E_g(Ba2YTaO6) = 4.6 eV. What is the bandgap of Ti0.2Ta0.8S2? It has none, as it is a metal. For BaTa2O6, the bandgap is around 4.1 eV. What is the bandgap of BTa2? It has none, as it is a metal.